Table 5. Energy gap of some solids
Material	$E_g$ (eV)
YCuOSe	2.58
BGGSe (BaGa₂GeSe₆)	2.22
copper zinc germanium selenide (Cu₂ZnGeSe₄)	1.63
cadmium phosphorus triselenide	2.28
Cd0.56Mg0.44Se	2.7
K₂Cu₂Sn₂Se₆	1.04